The band gap is 1.65 eV for TiOBr, 3.94 eV for ScV0.3P0.7O4, 3.9 eV for Sr₂YNbO₆ and 2.36 eV for Sr₂CrNbO₆.